- Co6.76Mo6.24 (R-3m, 298 K): formation enthalpy (experimental) -49.39 kJ/mol
- NaAlH4 (I41/a): formation enthalpy (experimental) -113 kJ/mol